| Crystal | Forbidden gap (eV) |
|---|---|
| CuIn₅S₈ | 1.3 |
| ZnHg₃S₂Cl₄ | 2.65 |
| BaSF | 2.7 |
| Ag₂MnSnS₄ | 2.0 |
| CuInS0.8Se1.2 | 1.09 |
| CdSc₂S₄ | 2.3 |
| RbBiS₂ | 1.36 |
| BaSn₂S₅ | 2.35 |
| LiMo₆S₈ | 0 |
| PbGa₂GeS₆ | 2.37 |